LaRh₃Si₂
Band gap: 0 eV

Rh
Band gap: 0 eV

GdRh₃B
Band gap: 0 eV

Rh₃Bi₁₄
Band gap: 0 eV